Reported measurements

As measured, TbAs (Fm-3m, powder, for Tb) is found to have an ordered moment of 7.7 μB.

As measured, NdFe3(BO3)4 (R32, at 1.6 K, by neutron diffraction, on a powder, for Fe) is found to have an ordered moment of 4.89 μB.

LiNi0.5Mn1.5O4 (P4332, at 5 K, by neutron diffraction, on a powder, for Mn) was studied experimentally, and its ordered moment equals 2.8 μB.

Fe2N (Pbcn, film, 120 nm, for Fe, 0 K) was studied experimentally, and its ordered moment equals 0.028 μB.

As measured, NdP (Fm-3m, by neutron diffraction, on a powder, for Nd) is found to have an ordered moment of 1.83 μB.

As measured, MnPS3 (C2/m, by neutron diffraction, for Mn) is found to have an ordered moment of 4.43 μB.

As measured, CeNiAsO (P4/nmm, at 2 K, by neutron diffraction, on a powder, for Ce) is found to have an ordered moment of 0.37 μB.

Na3Co2SbO6 (C2/m, powder, for Co, 1.5 K) was studied experimentally, and its ordered moment equals 1.79 μB.